The gap is 2.25 eV for CsSbS6, 1.4 eV for Pb7Sb8S19, 0.08 eV for Ce3Pt3Sb4, 0 eV for USb2, 1.82 eV for Ba2As1.25Sb0.75S5 and 0 eV for LaRhSb.